The band gap is 1.55 eV in Sn2SbS1.5Se0.5I3, against 1.0 eV in VS₄. EuCu₂SiS₄'s band gap is 2.36 eV. The conduction band of Cu0.635Ga0.62Ge0.375S2 lies approximately 2.29 eV above its valence band. ReSeS is a semiconductor with a band gap of approximately 1.39 eV. Cu₃Cd₂In₃S₈ ($E_g$ = 1.43 eV) is a semiconductor. Ba₂Cd₂Cu₂S₅ is a semiconductor whose band gap is about 2.21 eV. CdCr₂S₄ is characterized by a band gap of around 1.6 eV. Re₆S₈Br₂ ($E_g$ = 1.7 eV) is a semiconductor. KFeS₂ is a narrow-gap material whose band gap is 0.35 eV.